FeSb2Te
Bandgap: 0.27 eV

Ag2Mo3Te3O16
Bandgap: 2.85 eV

BaCuTeF
Bandgap: 2.3 eV

Sm2Te3
Bandgap: 0.7 eV